The accepted value for the forbidden gap of In3GaAs4 is around 0.57 eV.

Going from AgGaO2 (β) to InGaS3, the forbidden gap rises from 2.18 eV to 2.73 eV.

Mercury gallium selenide (HgGa2Se4) is a semiconductor whose forbidden gap is 1.95 eV.